EuFe2As1.6P0.4 (I4/mmm, 300 K) | experimental | unit cell a = 3.887 Å, c = 11.89 Å
Ga2S3 (Cc, powder, monoclinic ordered metal-deficient zinc blende, Cc setting) | experimental | unit cell a = 11.117 Å
YIr2Si2 (P4/nmm, powder) | experimental | unit cell a = 4.094 Å, c = 9.686 Å
Na3FeO3 (P21/c) | experimental | unit cell 13.73 Å³ per atom
YbRh1.8Fe0.2Si2 (I4/mmm, doped, tetragonal) | experimental | unit cell a = 4 Å, c = 9.823 Å
C10H8BCl2N2 (P-1, 100 K) | experimental | unit cell 11.18 Å³ per atom
RuB2 (Pmmn, powder) | experimental | unit cell b = 4.646 Å
Mn(BiTe2)2 (R-3m) | experimental | unit cell a = 4.331 Å, c = 40.915 Å